{"formula": "ZnCu2SnSe4 (I-4, powder): Slope of the lattice constant a against the fraction x of Se replaced by S in Cu2ZnSn(SxSe1-x)4, from a linear fit over x = 0 to 1 with a = 5.6949 Å at x = 0 (negative: a shrinks as S is added)", "source": "experimental", "value [Å per unit S fraction x]": -0.268}